The band gap is 0.56 eV for Ga0.832In0.168As0.134Sb0.866 and 2.7 eV for GaFeO3.